Rb2Au2I6's band gap is about 1.11 eV. $E_g$(RbZnAgS2) = 2.05 eV. Rb3AuP2Se8 is characterized by a band gap of approximately 2.22 eV. The band gap in Rb2AgPS4 amounts to about 2.6 eV. The valence and conduction bands of rubidium germanium tribromide (RbGeBr3) are separated by 2.74 eV. The band gap is 3.54 eV in Rb3Ti3P5O20, against 1.75 eV in RbHgSbSe3. The band gap in RbAgSe4 amounts to 1.58 eV. It takes approximately 3.27 eV to lift an electron across the band gap of Rb7Sb3Cl16. Consider rubidium hexachlorotellurate, which has a band gap of approximately 2.38 eV.